[measured] SrSi2 (P4132, polycrystal, 295 K): unit cell = a = 6.535 Å
[measured] Sm2Fe15Cr2 (R-3m): unit cell = a = 8.533 Å, c = 12.442 Å
[measured] C14H18CoN2O5 (P1, 296 K): unit cell = 11.25 Å³ per atom
[measured] Hg2C2N2O (Pnma): unit cell = a = 18.83 Å, b = 3.88 Å, c = 7.07 Å, 18.45 Å³ per atom
[measured] C3H (Cmc21, 156 K): unit cell = a = 20.8 Å, b = 8.276 Å, c = 9.536 Å, 12.82 Å³ per atom
[measured] PrCuMo2O8 (Pbca): unit cell = a = 9.892 Å, b = 14.829 Å, c = 10.411 Å, 15.91 Å³ per atom
[measured] Cs3Sb0.14Bi1.86Br9 (P-3m1): unit cell = a = 7.958 Å, c = 9.838 Å
[measured] Ho6FeSb2 (P-62m): unit cell = a = 8.085 Å, c = 4.14 Å, 26.04 Å³ per atom
[measured] SmMn2Ge0.2Si1.8 (I4/mmm): unit cell = a = 3.977 Å, c = 10.526 Å
[measured] SnS0.09Se0.91 (Pnma): unit cell = a = 11.492 Å, b = 4.151 Å, c = 4.433 Å
[measured] La3InO (Pm-3m, powder): unit cell = a = 5.072 Å
[measured] K2TiSi3H2O10 (P212121, 293 K): unit cell = a = 7.154 Å, b = 9.941 Å, c = 12.946 Å, 12.79 Å³ per atom
[measured] CeCo9Si4 (I4/mcm, 295 K): unit cell = a = 7.801 Å
[measured] PrMgPt (P-62m): unit cell = a = 7.523 Å, c = 4.127 Å, 22.48 Å³ per atom
[measured] KNbO3 (Pm, nanostructure, 298 K): unit cell = b = 3.991 Å
[measured] CoNb4Se8 (P63/mmc, 2x2 ordered Co-intercalated 2H-NbSe2, 5 K): unit cell = a = 6.904 Å, c = 12.321 Å